Values from experiment

MnNi (P4/mmm, film, 300 K): Approximate thickness at which (001)-oriented equiatomic NiMn films on out-of-plane magnetised Ni/Cu3Au(001) are already antiferromagnetic at room temperature (the thinnest film studied, so an upper limit on the critical thickness); the antiferromagnetic ordering temperature rises with thickness. Inferred from the raised coercivity of the Ni underlayer | experimental | value 7 monolayers
Ru (P63/mmc, film): Approximate Ir layer thickness at the fcc-hcp stacking crossover in Ru/Ir superlattices (thinner Ir layers take Ru's hcp stacking, thicker ones are fcc) | experimental | value 10 monolayers